tantalum diantimonide
Band gap: 0 eV

tantalum triselenide
Band gap: 0 eV

barium metatantalate (BaTa₂O₆)
Band gap: 4.1 eV

tantalum digermanide
Band gap: 0 eV

TaPbS₂
Band gap: 0 eV

Ag₂Ta₄O₁₁
Band gap: 3.9 eV